Laboratory data

PbF2 (Fm-3m): Hydrostatic pressure needed to transform cubic fluorite β-PbF2 into orthorhombic Pnma (PbCl2-type) α-PbF2; the transformation is sluggish, uncertainty 0.1 GPa by measurement -> value 0.4 GPa
GaCuSe2 (I-42d): Hydrostatic pressure at which chalcopyrite CuGaSe2 undergoes a first-order transition to the disordered rocksalt structure on compression by measurement -> value 14 GPa
CuSbS2 (Pnma): Zero-pressure bulk modulus K0 of Pnma CuSbS2, from a third-order Birch-Murnaghan fit to cell volume against hydrostatic pressure up to 10.7 GPa (V0 = 332.4 A^3, K' = 6.9) by measurement -> value 49 GPa
GeN2 (Pa-3): Zero-pressure bulk modulus of pyrite-type GeN2, B0 = -V dP/dV, from the measured fall of cell volume with pressure (positive: the cell shrinks under compression) by measurement -> value 284 GPa
LiInCr4O8 (F-43m, powder, cubic to tetragonal HP-1): cubic F-43m to tetragonal I-4m2 on compression by measurement -> value 14 GPa
LuVO4 (I41/amd, powder, zircon, 300 K): onset of zircon to scheelite on compression by measurement -> value 8.9 GPa
Tl (P63/mmc, powder, 295 K): Zero-pressure bulk modulus B0 = -V dP/dV of hcp Tl, from the fall of its cell volume under pressure up to the hcp-fcc transition near 3.5 GPa at room temperature (second-order Birch-Murnaghan fit, B0' fixed at 4, V0 = 28.7 A^3 per atom) by measurement -> value 31 GPa
Li2S (Fm-3m, powder, 298 K): Approximate pressure at which cubic antifluorite Li2S transforms reversibly to the orthorhombic (anticotunnite-type, Pnma) phase, on increasing pressure at 298 K by measurement -> value 12 GPa
Sn (Im-3m, polycrystal, 295 K): Pressure above which Sn is single-phase bcc on compression at room temperature, the coexisting body-centred orthorhombic phase having vanished; bcc persists to the highest pressure reached, 108.9 GPa by measurement -> value 73.1 GPa
CeIrSi3 (I4mm, BaNiSn3-type tetragonal): critical pressure where antiferromagnetic order disappears (AFM to paramagnetic) by measurement -> value 2.25 GPa
MgTiO3 (R-3): Isothermal bulk modulus of the unit cell, -V dP/dV, from the shrinkage of the cell volume under pressures below about 10 GPa by measurement -> value 161 GPa
BMo (I41/amd): Bulk modulus of tetragonal MoB from the shrinking of its cell volume under pressure up to about 25 GPa; the a axis is less compressible than the c axis by measurement -> value 311 GPa